Table 9. Bandgap of some solids
Material	E_g (eV)
Li2SrMn2N2	0
Cs2LiVO4	3.7
Li0.1Zn0.9Ge1.1Ga0.9N3	3.1
Li2GeO3	6.0
Li2SrSnS4	3.1
LiMgP	2.43
Li2IrSi3	0
Li4CdGe2S7	3.6
LiNb0.25Ta0.75O3	4.18
Li2ZnSnSe4	2.0